The accepted value for the band gap of Cs₂HgSn₃S₈ is around 2.72 eV.

The accepted value for the band gap of Tl₂Hg₃Se₄ is around 1.57 eV.

The valence and conduction bands of CsHgGdSe₃ are separated by 2.54 eV.

Cs4HgSe4HO0.5 (E_g = 1.7 eV) is a semiconductor.

CaHg₃ has a band gap of 0 eV. It is a metal.

Consider Hg₃Bi₂S₂Cl₈, which has a band gap of about 3.26 eV.

CsHgNCl₂O₃ possesses a band gap of 3.1 eV.

What is the band gap of Hg₃Mg₅? It has none, as it is a metal.

Hg₅In₂Te₈ is a semiconductor. Its band gap is 0.7 eV.

The accepted value for the band gap of HgBr₂ is 3.6 eV.